K2Ag2GeSe4 has a 2.0 eV band gap. The valence and conduction bands of Dy4Ti(SeO)4 are separated by about 0.31 eV. It takes around 0.65 eV to lift an electron across the band gap of PdSSe. SnSe's band gap is around 0.9 eV.